The band gap of CrAg(PS3)2 is around 1.32 eV.

How wide is the band gap in AgPbSbS3? It's around 1.5 eV.

The band gap of Sr3Sc2Ag2Se2O5 is approximately 2.4 eV.

CsAgPSe3 has a wider band gap (2.55 eV) than AgAsS2 (2.08 eV).

How wide is the band gap in CsAgTeS3? It's 2.4 eV.